| Material | Eg (eV) |
|---|---|
| Cd0.5Ca0.5O | 2.83 |
| CaRh2 | 0 |